$E_g$(Rb2ZrCl4Br2) = 3.78 eV. Pu3S4 is a semiconductor with an energy gap of 0.5 eV. PuB2C is a metal, with no energy gap. Pu is a metal, with no energy gap. What is the energy gap of PuPt2? It has none, as it is a metal. For Pu2C3, the energy gap is zero.